For Nd₂O₃, $E_g$ = 4.6 eV. NdMo₆Se₈ is metallic, so its energy gap is 0 eV. Nd₄(GeS₄)₃ has an energy gap of about 2.62 eV. Take the energy gap of Nd₂Sn₂O₇ to be 3.5 eV. The energy gap of RbNdTa₂O₇ is around 4.54 eV. NdVO₄ (zircon) possesses an energy gap of 3.72 eV. Another example is NdHfO₂N, with an energy gap of approximately 3.4 eV. The conduction band of NdTe₂ lies approximately 0.48 eV above its valence band. Lu0.5Nd0.5VO4's energy gap is around 3.65 eV. The accepted value for the energy gap of NdFeO₃ is 2.06 eV.